Table 7. Band gap of some solids
Material	E_g (eV)
Ca₂Nb₂O₇	4.3
CeNbO₄	3.25
Os₂Nb	0
Nb₃Ag	0